Values from experiment

Ta2N (P-31m) by measurement -> unit cell a = 5.285 Å, c = 4.919 Å
B3H12N (Cmcm, 150 K) by measurement -> unit cell a = 7.153 Å, b = 8.265 Å, c = 8.389 Å, 7.75 Å³ per atom